- BaSe (Fm-3m): Volume decrease at the pressure-induced rock-salt (B1) to CsCl (B2) transition at 60 kbar (positive: the volume shrinks): value (experimental) 13.9 %
- Ca2HN (Fd-3m, polycrystal, 873 K): Share of all hydride (deuteride) ions that sit on interstitial tetrahedral sites (48f) instead of their regular octahedral sites in stoichiometric cubic Ca2ND at 600 °C, from neutron diffraction. These are intrinsic anion Frenkel pairs, each interstitial leaving a hydrogen vacancy, not added hydrogen: value (experimental) 18.9 %
- In2Se3 (R3m, powder, 295 K): Relative drop in volume per formula unit (positive = shrinks) at the pressure-driven transition from R3m α-In2Se3 to C2/m β'-In2Se3, both taken at 1.2 GPa with the α volume extrapolated to that pressure, room temperature: value (experimental) 4 %
- Ba(FeAs)2 (I4/mmm, film, 295 K): Approximate relative change of the c lattice constant at room temperature when 44% of the Ba is replaced by La, against undoped BaFe2As2 (negative means contraction): value (experimental) -3.5 %
- InP (F-43m, film): Relative change of the InP lattice constant on doping with about 1e20 Te atoms per cm3 (approximate; positive = expansion; the Te site was not determined): value (experimental) 0.15 %
- Al2SiO5 (Pnnm): Shortening of the longest Al-O bond (Al1-OD) of andalusite's AlO6 octahedron between 1 bar and 9.8 GPa of hydrostatic pressure, from 2.076 to 2.003 A (positive: shorter): value (experimental) 3.5 %
- MnCo2Si (Fm-3m, film, (110) face): Approximate decrease in saturation magnetisation (positive means lower in the thinner film) of (110)-textured Co2MnSi films on sapphire as the thickness falls from 400 nm to 110 nm; the authors attribute it to disorder from the lattice-mismatched substrate: value (experimental) 25 %
- AlSb (F-43m, powder): Volume decrease when zinc blende AlSb transforms to the Cmcm phase on compression (onset 8.1 GPa, room temperature), in percent; positive means that the Cmcm phase is denser. Uncertainty 0.2: value (experimental) 19.5 %
- AlB2 (P6/mmm, powder, along c, 16 to 298 K): Total relative increase of the lattice constant c on warming from 16 K to 298 K (positive = expansion) in Al0.5Mg0.5B2, i.e. AlB2 with half of the Al replaced by Mg, with Al and Mg ordered in alternate layers: value (experimental) 0.173 %
- Pd (Fm-3m, film): contraction along [001] of a thin epitaxial Pd layer stretched biaxially by 4.2% in the (001) plane: value (experimental) 7.2 %
- LaVO3 (Pnma, film): Strain normal to the film (along Pbnm [110]; negative is a contraction relative to the bulk) under about +0.5% (tensile) biaxial strain in a pseudocubic (001) plane that is Pbnm (110), the misfit being +0.61% along Pbnm [001] and +0.43% along [-110]: value (experimental) -0.61 %
- YGaO3 (P63cm): Increase in the average distance along c from Y to the planes of its antiprism oxygens (O1, O2) across the Y(Mn,Ga)O3 series, from YMnO3 to YGaO3; positive means longer on the Ga side, so replacing Ga by Mn shortens it: value (experimental) 6 %
- Mn3Pt (Pm-3m): Relative decrease in cell volume on cooling through the first-order transition at about 400 K from the collinear antiferromagnetic F phase (doubled cell, one third of Mn not ordered) to the triangular (120°) D phase; positive means the triangular state is smaller: value (experimental) 2.25 %
- GaN (P63mc, 6-layer polytype, film): Strain of the GaN layers along the [11-20] stacking direction, relative to bulk GaN (positive is expansion), in a (11-20) GaN/AlN multilayer with 16 nm GaN wells and about 10 nm AlN barriers; c is clamped by the SiC substrate (-2.8% in GaN): value (experimental) 1 %
- Ni (Fm-3m): Ni-Ni atomic pair distance in fcc Ni with 20 at.% Pd (Ni80Pd20), relative to the ideal distance of the undistorted average fcc lattice of that alloy; negative means shorter: value (experimental) -1.8 %
- Re (P63/mmc, (0001) face): Change in the spacing between the second and third atomic layers of the clean Re(0001) surface, relative to the bulk spacing of 2.23 Å (positive is an expansion; uncertainty ±0.8%): value (experimental) 2.3 %